Experimental results

formula	value (experimental) [kbar]
InAgSe2 (I-42d, powder): Approximate applied pressure at which chalcopyrite AgInSe2 transforms to a denser, cation-disordered face-centred cubic phase (about 40 kbar; the paper's scheme gives 40-45 kbar). The product was identified after release of pressure and read as 'dense zincblende' rather than rock salt. This is a formation pressure on compression, not an equilibrium boundary; the temperature and hydrostaticity of the treatment are not stated	40
KCl (Fm-3m, powder): Pressure of the rocksalt to CsCl-type transition of KCl: intercept of the nearly temperature-independent line P = 19.22 - 0.00025 T fitted to measurements from 500 to 900 C (CsCl type is stable above this pressure)	19.22
BaFe2Se3 (Pnma, powder, orthorhombic Pnma, 300 K): Pnma to Cmcm	60
CdTe (F-43m, 295 K): Pressure at which zinc-blende CdTe transforms to the rocksalt structure on compression at room temperature (onset of the resistance drop, uncertainty 1.8 kbar)	33.3
K (Im-3m, 295 K): Pressure at which potassium transforms from bcc to fcc (K-II) on compression at room temperature; fcc is the stable phase above it	114
TeO2 (P41212): Pressure (uncertainty 1 kbar) above which tetragonal paratellurite (P41212) gives way to the orthorhombic high-pressure phase (P212121, not gamma-TeO2); the value is where the orthorhombic distortion extrapolates to zero	8
Bi (R-3m, Bi-I rhombohedral to Bi-II monoclinic, 300 K): Bi-I to Bi-II at room temperature	25
HgS (F-43m): Pressure at which zinc-blende HgS with 2% of the Hg replaced by Mn turns into the cinnabar phase on loading; more Mn raises it (24.4 kbar at 7% Mn), so Mn stabilises zinc blende against cinnabar	12.5
AgAlS2 (I-42d, 573 K): Applied pressure at which chalcopyrite AgAlS2, heated to 300 °C, transforms to the trigonal high-pressure phase AgAlS2-II (P3m1, with Al moving from tetrahedral to octahedral sites)	25
GaSb (F-43m): Hydrostatic pressure (±2 kbar) above which highly Se-doped GaSb turns transparent in the far infrared, as the shallow Se donors become deep (probably DX) centres and trap the free electrons	9.8
SiO2 (Cc): Approximate hydrostatic pressure at which monoclinic (Cc, MC-type) tridymite transforms on compression at room temperature to orthorhombic-lattice PO-10 tridymite; the change reverses on decompression (pressure accuracy 1.5 kbar)	5
NaBr (Fm-3m): Highest pressure to which the melting curve of NaBr was measured, with no triple point found on it (a lower bound on the pressure of any solid-solid-liquid triple point, not a transition)	40
AlAgS2 (I-42d): Hydrostatic pressure at which chalcopyrite (I-42d) AgAlS2 is reported to transform, on compression, to the denser trigonal P3m1 phase. Positive means chalcopyrite is the stable form at ambient pressure. It is a reported transformation pressure with no temperature stated, not necessarily the equilibrium boundary	25
CeRh2Si2 (I4/mmm, body-centred tetragonal): suppression of AF2 phase (AF2 to AF1), Pc'	5
CdS (P63mc): Approximate hydrostatic pressure above which wurtzite CdS gives way to the rock-salt phase	28
CaFe2As2 (Fmmm): orthorhombic to collapsed tetragonal, low-temperature limit, increasing pressure	4
HgSe (F-43m): Hydrostatic pressure at which zinc blende HgSe transforms to the denser trigonal cinnabar structure (P3121/P3221) on compression at room temperature	9.5
InSe (R3m, 3-layer polytype, 295 K): Approximate pressure at which layered InSe transforms to the metallic rock-salt phase on quasi-hydrostatic compression at room temperature, seen as an abrupt drop in resistivity	105
ZrZn2 (Fd-3m, 2.3 K): Critical hydrostatic pressure (compression, not uniaxial stress) at which the ordered ferromagnetic moment, 0.17 muB per formula unit at ambient pressure, drops discontinuously to zero at 2.3 K	16.5
Cs (Im-3m): Pressure at which bcc caesium (Cs-I) transforms to fcc (Cs-II) at room temperature, the lowest of the reported values reviewed; bcc is stable below it and fcc above	21.6
CdS (P63mc): Approximate pressure of the wurtzite to rocksalt transition of CdS on loading at room temperature, with about 10 kbar of hysteresis, as summarised from several static experiments	23
La (P63/mmc): Pressure above which compressed dhcp La has become predominantly fcc, in a study of its superconducting transition up to 40 kbar	23
KCl (Fm-3m, powder): Pressure at which rocksalt KCl transforms to the denser CsCl-type phase on compression (positive: rocksalt is the stable phase at zero pressure)	19.68
CuI (F-43m, powder, zinc blende to rhombohedral): onset of zinc blende to rhombohedral transition; complete at 15 kbar	14
MnSi (P213, 0.235 K): Critical hydrostatic pressure above which the helimagnetic order and its static moment vanish, in a first-order transition, at 0.235 K	14.9
ReO3 (Pm-3m, 300 K): Hydrostatic pressure at 300 K above which cubic Pm-3m ReO3 transforms, apparently continuously, to a phase with M3-type rotations of the ReO6 octahedra	5.2
ReO3 (Pm-3m, powder): Lowest measured pressure at which compressed ReO3 (Pm-3m at ambient pressure) was found in the tilted cubic Im-3 structure, which it keeps up to the 27.4 kbar reached	7.3
SmS (Fm-3m, rock salt, black to golden phase): black semiconducting to golden metallic phase	6.5
MnO (R-3m): Approximate uniaxial stress along cubic [111] (the rhombohedral c axis, normal to the (0001) plane) at which the antiferromagnetic ordering transition of MnO changes from first order to continuous (tricritical point); the load is uniaxial compression, not an imposed biaxial strain	5